The band gap in calcium manganate (CaMnO3) amounts to about 1.55 eV. For C18H10Cl2O2S2, the band gap is around 2.08 eV.